NaLiZnS₂ has a 3.41 eV band gap. Si₃N₄ has a wider band gap (5.05 eV) than Na₃CuSnSe₄ (2.07 eV). The valence and conduction bands of BeGeN₂ are separated by 4.9 eV.